Experimental results

Mn3Sn (P63/mmc, hexagonal kagome, antiferromagnetic, 300 K) by measurement -> bulk modulus 64.5 GPa
HoB4 (P4/mbm, powder, 295 K) by measurement -> bulk modulus 177.7 GPa
WN (P-6m2) by measurement -> bulk modulus 383 GPa
Fe1.2Mg0.8SiO4 (Fd-3m) by measurement -> bulk modulus 203 GPa